Table 4. Bandgap of some solids
Material	E_g (eV)
Mo6S8	0
Mo3P	0
MgMoO4	4.97
MoAl2	0